CuFe₂Ge₂ is a metal, with no forbidden gap. What is the forbidden gap of CuS₂? It has none, as it is a metal. Cu2ZnSn0.3Ge0.7S4 is a semiconductor. Its forbidden gap is about 1.98 eV. CuIn₅Se₈ has a forbidden gap of about 1.32 eV. Cu₆Si₆O₁₈ exhibits a forbidden gap of 3.52 eV. Cu₂O is a semiconductor. Its forbidden gap is about 2.1 eV. Sr₂InO₃CuS is a semiconductor. Its forbidden gap is about 2.29 eV. Cu2GeS1.8Se1.2 is known to have a forbidden gap of 1.43 eV. What is the forbidden gap of CuBS₂? It is approximately 3.61 eV. E_g(CuNi(CN)₄) = 2.7 eV.